Band gap
- TaAl3: 0 eV
- Am: 0 eV
- Ar: 14.2 eV
- Cd3As1.32P0.68: 0.23 eV